AgNb0.35Ta0.65O3 possesses a band gap of 3.0 eV.

Tantalum dioxyfluoride has a 4.1 eV band gap.

Copper tantalum sulfide (Cu3TaS4) is a semiconductor with a band gap of about 2.75 eV.

Tantalum nickel sulfide is characterized by a band gap of 0.27 eV.

Sr5Ta4O15 is a wide-gap material. Its band gap is 4.75 eV.

Ga2SnTa5 has no band gap: it is a metal.